Table 9. Band gap of some solids
Material	E_g (eV)
EuAuIn	0
Pd₂HfIn	0